For SmFeO₃, the band gap is 2.06 eV.

The conduction band of SmTe lies approximately 0.63 eV above its valence band.

What is the band gap of Sm₂Te₃? It is around 0.7 eV.

With a band gap of 2.0 eV, Sm₂Ti₂S₂O₅ is a semiconductor.